Take the bandgap of tin(II) sulfide to be 1.08 eV. HfS1.81Te0.19's bandgap is 0.88 eV.